Measured properties

As measured, Tb10B2Br15 (P-1) is found to have a unit cell of 28.30 Å³ per atom. As measured, C10H10N4NiO6 (P-1, 293 K) is found to have a unit cell of 11.19 Å³ per atom.